Table 8. Band gap of some solids
Material	Eg (eV)
ThTeO	1.45
Pd5Te	0